| Compound | $E_g$ (eV) |
|---|---|
| Co2GeO4 | 3.16 |
| Sr2Ta2O7 | 4.6 |